Ce2Sn5
Band gap: 0 eV

U3Ni3Sn4
Band gap: 0 eV